Reported measurements

Q: What Debye temperature has been measured for Ru7B3 (P63mc, polycrystal, calorimetric)?
A: 470.2 K.

Q: What Debye temperature has been measured for LaSiIr (P213, polycrystal, calorimetric)?
A: 205 K.

Task: give the experimental result for Mg2Pb (Fm-3m, elastic).
Answer: Debye temperature 275 K

Q: What Debye temperature has been measured for Ce (Fm-3m, polycrystal, elastic)?
A: 135 K.

Q: What Debye temperature has been measured for Sr2Cu0.99Zn0.01O3 (Immm, doped, orthorhombic chain cuprate, calorimetric)?
A: 441 K.

Q: What Debye temperature has been measured for YNiC2 (Cm, calorimetric)?
A: 582 K.

Task: give the experimental result for BaAgBi (P63/mmc, calorimetric).
Answer: Debye temperature 173 K

Q: What Debye temperature has been measured for Ir (Fm-3m, calorimetric)?
A: 420 K.

Q: What Debye temperature has been measured for CsI (Pm-3m, calorimetric)?
A: 124 K.

Task: give the experimental result for LaFePO (P4/nmm, ceramic, tetragonal ZrCuSiAs-type, calorimetric).
Answer: Debye temperature 371 K

Task: give the experimental result for CuPt (R-3m, calorimetric).
Answer: Debye temperature 313.6 K

Q: What Debye temperature has been measured for LaNiSi (I41md, polycrystal, calorimetric)?
A: 229 K.